Sn₃PO₅F is a wide-gap material whose band gap is 3.62 eV. P₃Pd₇ has no band gap: it is a metal. Consider Zn₃Pb₃TeP₂O₁₄, which has a band gap of about 4.9 eV. For ScPO₄, the band gap is around 7.2 eV. For MnP, the band gap is zero. The conduction band of CdP₄ lies approximately 1.0 eV above its valence band. For ZnPS₃, the band gap is about 3.4 eV. Os₂Nb is a metal (E_g = 0 eV). For OsSi, the band gap is 0.34 eV. HfOsP has a band gap of 0 eV. It is a metal.